Table 4. Band gap of some solids
Material	Eg (eV)
CuAlGaO4	1.87
CeAl3Ni2	0
magnesium thioaluminate (MgAl2S4)	4.14
gadolinium aluminium garnet (Gd3Al5O12)	5.87